Laboratory data

Ge0.81Sn0.19 (Fd-3m, band-to-band photoluminescence, 4 K) | measured | band gap 0.37 eV
LiMgN (Fm-3m) | measured | band gap 3.3 eV
Ag2Te3Mo3O16 (C2) | measured | band gap 2.85 eV
Cd0.98S (P63mc, nanostructure, UV-vis reflectance) | measured | band gap 2.37 eV